Reported measurements

- YTiO3 (Pnma, powder): Spin-glass freezing temperature of YTi0.5Ni0.5O3 (half of the Ti replaced by Ni, disordered on the B site); spin glass with no long-range magnetic order: value (experimental) 9 K
- FeCuO2 (P63/mmc, powder): Temperature of the first (upper) antiferromagnetic-like ordering transition on cooling hexagonal 2H CuFeO2, from magnetic susceptibility; the spin arrangement was not determined: value (experimental) 16 K
- Ba(FeAs)2 (I4/mmm, powder): Neel temperature of stripe antiferromagnetic (spin-density-wave) order in BaFe2As2 with 19% of the As replaced by P: value (experimental) 82.8 K
- AgInTe2 (I-42d): Observed order-disorder temperature of AgInTe2, above which the chalcopyrite (I-42d) Ag/In order is lost and the crystal becomes cation-disordered zincblende (F-43m): value (experimental) 910 K
- Fe3Si (Fm-3m): Approximate re-entrant ordering temperature, below which the ferromagnet's moments become canted, in Fe3-xMnxSi with x = 0.75 Mn in place of Fe: value (experimental) 40 K
- FeCuO2 (P63/mmc, powder): Temperature of the second (lower) magnetic transition of hexagonal 2H CuFeO2, below its antiferromagnetic-like ordering at 16 K, from magnetic susceptibility; the higher of two values that depend on the measurement protocol (the other is 10 K): value (experimental) 13.5 K
- Sm(MnSi)2 (I4/mmm): Neel temperature (antiferromagnetic order of the Mn moments) with 70% of Si replaced by Ge, down from 432 K for SmMn2Si2 in the same study: value (experimental) 308 K
- NiAs (Cmc21): Temperature of the nearly continuous structural transition of NiAs, on heating, from the displacively ordered orthorhombic superstructure (niccolite type, reported as Cmc21) to the hexagonal NiAs type (P63/mmc); the superstructure is the stable phase below this temperature: value (experimental) 335 K
- TiSe2 (P-3m1, 6-layer polytype, film, 2 layers): Upper of two charge-density-wave ordering temperatures in two-layer TiSe2 (fit, +/-5 K), assigned to (2x2) order within each layer; about the same as the single layer's 232 K and above the bulk's about 205 K: value (experimental) 236 K
- W2C (P-31m, powder): Upper limit of the annealing temperature after which the orthorhombic Pbcn (zeta-Fe2N type) carbon ordering is observed in W2C; at higher temperatures the ordered form found is trigonal P-31m. It is a bound, not an equilibrium transition temperature: value (experimental) 1300 K
- Cr2TeO6 (P42/mnm): Néel temperature of Cr2TeO6, below which it is antiferromagnetic, with Cr spins parallel within each (001) plane and antiparallel between neighbouring Cr planes, both within and between bilayers: value (experimental) 93 K
- Cs(MnP)2 (I4/mmm, powder): Apparent antiferromagnetic (Neel) temperature of CsMn2P2 from the drop in magnetic susceptibility, the lowest of three transitions (64, 17 and 11 K) leading to the static C-type ground state; it is not the onset of order, since neutrons see C-type antiferromagnetic order up to at least 300 K: value (experimental) 11 K